Reported measurements

[lab-measured] LaCl3 (P63/m, 298.15 K): formation enthalpy = -1072 kJ/mol
[lab-measured] ScNi2 (Fd-3m, give or take 0.024, by direct synthesis calorimetry): formation enthalpy = -129 kJ/mol
[lab-measured] MgNb2O6 (Pbcn, powder): formation enthalpy = -2576 kJ/mol